The forbidden gap is 0.17 eV for Hg0.8Cd0.2Te, 2.95 eV for Al2CdSe4, 2.67 eV for CdGa2S2Se2, 2.48 eV for Zn0.05Cd0.95S, 0.84 eV for cadmium oxide (CdO) and 0.55 eV for cadmium phosphide.